Pb2Nb2Se4O15 is a wide-gap material whose energy gap is about 3.15 eV.

For RbPAuSe3, the energy gap is around 1.95 eV.